Band gap
- CsLi0.2W1.8O6: 3.5 eV
- Ti0.77Ge0.23O2: 3.03 eV
- Zn2SiO4: 5.4 eV
- Cu6Si6O18: 3.52 eV
- ZnV2O6: 2.09 eV
- ZnCd3O4: 2.8 eV
- YVO3: 1.7 eV
- YTiO3: 1.0 eV
- SmZnAsO: 1.9 eV
- DyMn2O5: 1.78 eV